EuCu₂SnSe₄ is known to have a band gap of around 1.55 eV. Fe₂SiSe₄ is a semiconductor whose band gap is 0.66 eV. The conduction band of Li₂CdGeSe₄ lies approximately 2.5 eV above its valence band. How wide is the band gap in Zn0.9Mn0.1Ga2Se4? It's 2.34 eV. In₂Se₃ (R3m)'s band gap is 1.35 eV. AgPbBiSe₃ is a narrow-gap material. Its band gap is around 0.48 eV.